With an energy gap of approximately 2.83 eV, La3AsS5Br2 is a semiconductor.

The energy gap of LaIr5 is 0 eV, as it is metallic.